Take the forbidden gap of Ba3Zr2S7 to be approximately 1.28 eV.

Ba5Ta4O15 is a wide-gap material. Its forbidden gap is 3.9 eV.

BaAl2B2O7 possesses a forbidden gap of 6.19 eV.

With a forbidden gap of 2.13 eV, BaV2SeO8 is a semiconductor.

For Ba8Si46, the forbidden gap is zero.

The valence and conduction bands of Li2BaSnSe4 are separated by approximately 2.18 eV.